Bi4Br3IO4 is known to have a band gap of approximately 2.02 eV.

With a band gap of 1.81 eV, Bi4ClI3O4 is a semiconductor.

The accepted value for the band gap of Hg3AsSe4I is 2.13 eV.

Consider Pb0.1Cd0.9I2, which has a band gap of around 2.96 eV.

For Cs3Sb2I9, the band gap is 2.04 eV.

Rb2PtI6 is a semiconductor whose band gap is 1.33 eV.

Cs2PbI2Cl2 is a wide-gap material. Its band gap is 3.04 eV.

$E_g$(Tl6SeI4) = 1.86 eV.

With a band gap of about 1.3 eV, I is a semiconductor.

CuTeI is known to have a band gap of 1.4 eV.